| Compound | Band gap (eV) |
|---|---|
| Nb₃Bi | 0 |
| Cu3NbS3.4Se0.6 | 2.44 |
| NbSe₂ | 0 |
| SrNb₂O₆ | 4.18 |
| OsNb | 0 |
| CsNbWO₆ | 3.5 |
| Nb₈Cu₂O₂₁ | 1.65 |
| Nb₆C₅ | 0 |
| NbO₂ | 0.88 |
| GeNb₂ | 0 |